formula & method & value [Å] \\
\hline
V5S8 (C2/m, 293 K): Mean V–S bond length in FeV4S8 (V5S8 with one V in five replaced by Fe), slightly shorter than the 2.390 Å that the source gives for undoped V5S8 & experiment & 2.3799 \\
MgO (Fm-3m, powder): Pd-Mg second-shell distance (coordination number 13.5) around isolated Pd cations in subsurface Mg sites of MgO, 0.095 wt% Pd, calcined in air at 700 °C & experiment & 3.01 \\
In (I4/mmm, powder, 78 K): Basal edge a of the face-centred tetragonal cell (√2 times the I4/mmm a) of indium with 5 at.% Hg at 78 K; it grows with Hg content while c/a falls (1.05929 here) & experiment & 4.5815 \\
Nb (Im-3m): Bowing coefficient C in the fit a = 3.1460 Å + 0.1192 Å·x + C·x² to measured lattice parameters of bcc Mo(1-x)Nb(x), x being the Nb atom fraction from 0 to 1; positive means that the alloys' lattice parameter lies below Vegard's line, by C·x(1-x) & experiment & 0.0373 \\
Mg2SiO4 (Imma, (Imma setting): Lattice constant b (Imma setting) at a hydrostatic pressure of 7.30 GPa, down from 11.440 Å at ambient pressure & experiment & 11.312 \\
In (I4/mmm, powder, 78 K): Basal edge a of the face-centred tetragonal cell (√2 times the I4/mmm a) of indium with 3 at.% Bi at 78 K; c/a rises with Bi content (1.09641 here) & experiment & 4.5533 \\